Bandgap
- MnO: 3.6 eV
- La3Ga5.5Nb0.5O14: 3.95 eV
- KTaO3 (perovskite): 3.57 eV
- BaZr0.5Sn0.5O3: 4.2 eV
- Ce4Se3O4: 1.69 eV
- Li2O2: 3.0 eV
- CaSnO3: 4.4 eV
- BaLa4Ti4O15: 3.85 eV
- Y4AlSiNO8: 4.56 eV
- C4H10N2O4: 5.1 eV